ScCuCa0.03O2 has a wider band gap (3.9 eV) than ZnO (3.35 eV).

What is the band gap of GaPO₄? It is 7.1 eV.

With a band gap of 3.02 eV, Sr0.95La0.05TiO3 is a wide-gap material.

How wide is the band gap in ZnMn₂O₄? It's 1.7 eV.

Ti0.99Sn0.01O2 has a band gap of 3.32 eV.